The conduction band of Ba₂Sb₂O₂S₃ lies 2.78 eV above its valence band.

Another example is BaFe₂S₃, with a bandgap of 0.16 eV.

BaPtSi₃ is a metal, with no bandgap.

For Ba₂AsSbSe₅, $E_g$ = 1.43 eV.